Measured properties

- NaClO3 (P213, for ³⁵Cl, extrapolated to 0 K, by nuclear quadrupole resonance, for Cl): quadrupole coupling (experimental) 62 MHz
- CaMg(SiO3)2 (C2/c, for ²⁵Mg, by magic-angle-spinning NMR, on a powder, for Mg): quadrupole coupling (experimental) 2.1 MHz
- CaCrO4 (I41/amd, for ⁴³Ca, by solid-state nuclear magnetic resonance, on a powder, for Ca): quadrupole coupling (experimental) 0.96 MHz
- BaSnO3 (Pm-3m, for ¹⁷O, by nuclear magnetic resonance, for O): quadrupole coupling (experimental) 6.1 MHz
- Ga2O3 (C2/m, for ⁶⁹Ga at the four-coordinate site, the larger coupling, by solid-state NMR, on a powder, for Ga): quadrupole coupling (experimental) 17 MHz
- K2CrO4 (Pnma, for ⁵³Cr, at 295 K, by nuclear magnetic resonance, for Cr): quadrupole coupling (experimental) 1.8 MHz